LaFS0.11Se0.89 is a semiconductor whose band gap is about 2.23 eV. AlF3 is an insulator whose band gap is about 11.0 eV.